composition	heat capacity (experimental) [J/(mol K)]
NaYF4 (P-6, 298.15 K)	136